Ir4Si10Y5 is a metallic conductor, and has no band gap. What is the band gap of Rh3Y? It has none, as it is a metal. For Cs2LiYCl6, the band gap is 7.5 eV. What is the band gap of YGeAu? It has none, as it is a metal. The band gap of RhY3 is 0 eV, as it is metallic. What is the band gap of YB4? It has none, as it is a metal.